Energy gap
- CuGaSSe: 2.08 eV
- Cu1.10Ga1.09Ge0.91S4: 2.49 eV